compound, source, unit cell
Ce3Co29Si4B10 (P4/nmm), lab-measured, "a = 11.21 Å, c = 7.86 Å, 10.7 Å³ per atom"
SiPb4Br4O4 (P21/c), lab-measured, 23.6 Å³ per atom
CaS (Fm-3m), lab-measured, "a = 5.69 Å, 23.0 Å³ per atom"
"BaAg2SiS4 (I-42m, 277 K)", lab-measured, c = 8.01 Å
"Fe2Cu2Ge4O13 (P21/m, 200 K)", lab-measured, 11.8 Å³ per atom
Ni0.9Zn0.1Al2O4 (Fd-3m), lab-measured, a = 8.03 Å
"RbDy2CuS4 (Cmcm, 293 K)", lab-measured, c = 13.76 Å
NaRuO2 (R-3m), lab-measured, "a = 3.02 Å, c = 16.49 Å, 10.8 Å³ per atom"